The valence and conduction bands of SrGeOS₂ are separated by about 3.9 eV. KEuGeS₄ exhibits a band gap of around 1.71 eV. EuIr₄In₂Ge₄ is characterized by a band gap of about 0.26 eV. Ag0.5Ga0.5Ge0.5Se2 has a band gap of about 1.86 eV.